What is the bandgap of TlMo6S8? It has none, as it is a metal.

The bandgap of Cs2Tl2Cl6 is 2.5 eV.

Eg(dithallium pentasulfide) = 1.5 eV.

The bandgap of TlNi2S2 is 0 eV, as it is metallic.

Bi6Tl3 has a bandgap of 0 eV. It is a metal.

CaTl3 is metallic, so its bandgap is 0 eV.